The conduction band of strontium orthostannate lies 4.6 eV above its valence band. Strontium pyrovanadate (Sr2V2O7) has a 2.97 eV band gap. Rh2Sr has no band gap: it is a metal. Going from Sr0.97La0.03TiO3 to Sr2Ni0.4Zn0.6TeO6, the band gap rises from 3.12 eV to 3.86 eV. Sr(RuO3)2 has a 0.4 eV band gap.